Laboratory data

compound & method & ordered moment [μB] \\
\hline
Ba5Cr5O14 (P-3m1, 5-layer polytype, powder, for Cr, 5 K) & experiment & 0.9 \\
MnNi (P4/mmm, powder, for Mn) & experiment & 4 \\
MgMn6Sn6 (P6/mmm, powder, for Mn, 2 K) & experiment & 2.32 \\
KMnF3 (Pnma, give or take 0.2, at 10 K, by neutron diffraction, on a powder, for Mn) & experiment & 4.8 \\
ScFeO3 (R3c, roughly, at 5 K, for Fe) & experiment & 3.71 \\
MnO (Fm-3m, rocksalt with rhombohedral distortion below the Neel temperature, for Mn) & experiment & 4.892 \\
Nd3Te4 (I-43d, at 1.5 K, by neutron diffraction, on a powder, for Nd) & experiment & 2.4 \\
Ba2MnS3 (Pnma, orthorhombic Pnma, for Mn, 4 K) & experiment & 3.38 \\
CeGe3Ir (I4mm, powder, for Ce, 1.5 K) & experiment & 0.62 \\
CeMnAsO (P4/nmm, powder, for Mn, 2 K) & experiment & 3.32 \\
CoFe0.5Al0.5 (Pm-3m, film, 10 nm, for Fe, 300 K) & experiment & 2.68 \\
Cu0.974Mg0.026GeO3 (Pmma, for Cu, 1.3 K) & experiment & 0.28 \\
Co0.86Mn0.14 (Im-3m, 10 nm, for Co, 295 K) & experiment & 1.91 \\
PrCo2Si2 (I4/mmm, at 4.2 K, by neutron diffraction, on a powder, for Pr) & experiment & 3.19 \\
PdCrO2 (R-3m, at 2 K, by neutron diffraction, on a single crystal, for Cr) & experiment & 2.2 \\
YAlCo4 (P6/mmm, for Co, 2 K) & experiment & 1.5 \\
Fe1.8Sn0.2O3 (R-3c, for Fe, 295 K) & experiment & 4.01 \\
Ce2RhIn8 (P4/mmm, by neutron scattering, for Ce) & experiment & 0.55 \\
HoZrSb (I4/mmm, at 2 K, by neutron diffraction, for Ho) & experiment & 5.11 \\
Cu0.968Ni0.032GeO3 (Pmma, for Cu) & experiment & 0.16 \\
La(MnGe)2 (I4/mmm, roughly, the total of in-plane spiral and ferromagnetic components, at 28 K, by neutron diffraction, on a powder, for Mn) & experiment & 3.13 \\
LaMnSi2 (Cmcm, give or take 0.19, at 2 K, by neutron diffraction, on a powder, for Mn) & experiment & 2.07 \\
UPdIn (P-62m, for U) & experiment & 1.5 \\
CeCrGe3 (P63/mmc, powder, hexagonal perovskite, for Cr, 5 K) & experiment & 0.903 \\